According to lab measurements, Y2Cu2O5 (Pna21) has a unit cell of a = 10.83 Å, b = 3.5 Å, c = 12.49 Å, 13.1 Å³ per atom. In the laboratory, TmCuS2 (Pnma) shows a unit cell of a = 13.26 Å, b = 3.94 Å, c = 6.25 Å, 20.4 Å³ per atom. According to lab measurements, VCu2HO5 (P212121, 293 K) has a unit cell of a = 6.05 Å, b = 8.56 Å, c = 14.96 Å, 10.8 Å³ per atom. In the laboratory, V4FeCoO8 (Fd-3m, 280 K) shows a unit cell of a = 8.45 Å. According to lab measurements, Fe2GeO4 (Fd-3m, powder, 295 K) has a unit cell of a = 8.41 Å. In the laboratory, YTi2Ga4 (I4/mmm) shows a unit cell of a = 6.71 Å, c = 5.48 Å, 17.6 Å³ per atom. According to lab measurements, Co3H2Se3O10 (P-1) has a unit cell of 12.7 Å³ per atom. According to lab measurements, UIrSi3 (I4mm, powder, tetragonal BaNiSn3-type) has a unit cell of a = 4.17 Å, c = 9.96 Å. According to lab measurements, EuIn4Au2 (Pnma, 293 K) has a unit cell of a = 18.6 Å, b = 4.66 Å, c = 7.47 Å, 23.1 Å³ per atom. According to lab measurements, YbNiB4 (Pbam, 295 K) has a unit cell of a = 5.86 Å, b = 11.37 Å, c = 3.38 Å, 9.4 Å³ per atom. In the laboratory, K4Nb6O17 (Pna21) shows a unit cell of a = 33.21 Å, b = 6.46 Å, c = 7.83 Å, 15.6 Å³ per atom. In the laboratory, PrTiFe11 (I4/mmm, 295 K) shows a unit cell of a = 8.6 Å, c = 4.79 Å. According to lab measurements, Li2CdSnS4 (Pmn21, 296 K) has a unit cell of a = 7.96 Å, b = 6.97 Å, c = 6.49 Å, 22.5 Å³ per atom. According to lab measurements, Cu3SbSe4 (I-42m) has a unit cell of a = 5.66 Å, c = 11.28 Å. In the laboratory, PH5AuC5ClO (Fdd2, 103 K) shows a unit cell of a = 25.16 Å, b = 27.32 Å, c = 4.14 Å, 12.7 Å³ per atom. According to lab measurements, TmSb2O4Cl (P4212) has a unit cell of c = 8.79 Å. According to lab measurements, CeCdAsO (P4/nmm) has a unit cell of a = 4.19 Å. According to lab measurements, Ti0.76Si0.24N (Fm-3m, film) has a unit cell of a = 4.2 Å. In the laboratory, NaMnC3N3 (R-3, 300 K) shows a unit cell of a = 6.62 Å, c = 19.26 Å, 15.2 Å³ per atom. According to lab measurements, NaVGe2O6 (C2/c) has a unit cell of 11.6 Å³ per atom. According to lab measurements, C11H4F3NO4S (P-1, 200 K) has a unit cell of b = 7.05 Å. According to lab measurements, Sr13B6N12H8 (P63/m, hexagonal nitridoborate hydride, 297 K) has a unit cell of a = 13.67 Å, c = 3.88 Å. In the laboratory, C6H9O4F (P212121, 150 K) shows a unit cell of a = 7.36 Å, b = 8.29 Å, c = 11.79 Å, 9.0 Å³ per atom. In the laboratory, CoCr0.6Fe1.4O4 (Fd-3m) shows a unit cell of a = 8.38 Å. According to lab measurements, Li2CoCl4 (Cmmm, powder, low temperature orthorhombic, 3.5 K) has a unit cell of a = 7.14 Å, b = 10.19 Å, c = 3.59 Å. In the laboratory, GdGaO3 (Pnma, 295 K) shows a unit cell of a = 5.54 Å. According to lab measurements, ZrAl (Cmcm) has a unit cell of a = 3.35 Å, b = 10.87 Å, c = 4.27 Å. In the laboratory, BaLa2ZnS5 (I4/mcm) shows a unit cell of a = 7.98 Å, c = 13.67 Å, 24.2 Å³ per atom. In the laboratory, Fe4C13S4O12 (P-1, 296 K) shows a unit cell of 17.3 Å³ per atom. In the laboratory, Yb2S3 (R-3c, 293 K) shows a unit cell of a = 6.74 Å, c = 18.15 Å, 23.8 Å³ per atom. According to lab measurements, Si0.08Ge0.92 (P63/mmc) has a unit cell of a = 3.98 Å, c = 6.55 Å. In the laboratory, SrPdAs (P63/mmc, powder, 295 K) shows a unit cell of a = 4.24 Å, c = 9.01 Å.